Copper germanium selenide (Cu₂GeSe₃) possesses a band gap of 0.78 eV.

K₁₀Zn₄Ge₄S₁₇ is known to have a band gap of approximately 3.34 eV.

Cd₁₂Ge₁₇B₈O₅₈ has a 4.27 eV band gap.

ZrGeTe₄ (E_g = 0.5 eV) is a semiconductor.